Going from Li₂BaSnSe₄ to Ba₂SrSc₂Cu₂S₂O₅, the bandgap rises from 2.18 eV to 3.12 eV. The conduction band of Ba₃GeO lies about 0.58 eV above its valence band. E_g(Ba₂V₂O₇) = 3.09 eV.